Forbidden gap
- ruthenium tetraphosphide: 0.38 eV
- yttrium monophosphide: 1.0 eV
- Ti2Te2P: 0 eV
- copper diphosphide: 1.55 eV
- scandium(III) phosphate (ScPO4): 7.2 eV
- InAs0.66P0.34: 0.7 eV